Reported measurements

composition & method & bulk modulus [GPa] \\
\hline
Ca2Al2SiO7 (P-421m) & experiment & 106.1 \\
NiTe2 (P-3m1, powder) & experiment & 53.3 \\